Measured properties

[experimental] LaNiO3 (R-3c, down to 4 K, by beta-detected NMR, on a single crystal): magnetic order = none